Laboratory data

Experiment gives ZnS (F-43m, at 600 nm) a refractive index of 2.364.